With a band gap of 4.24 eV, C16H22Cl6F2N2Sn is a wide-gap material. MoC0.5B0.5 has a band gap of 0 eV. It is a metal. What is the band gap of Ga2Mo2C? It has none, as it is a metal. Lutetium sesquicarbide (Lu2C3) is a metal (E_g = 0 eV). The conduction band of FeC2(SN)2 lies 3.2 eV above its valence band. The valence and conduction bands of silver(I) carbonate (Ag2CO3) are separated by approximately 2.5 eV. Another example is Na3C3N3O3, with a band gap of 5.06 eV. Diyttrium carbide is a metal, with no band gap. ThNi2B2C has no band gap: it is a metal. Iron carbide (Fe3C) is a metal, with no band gap.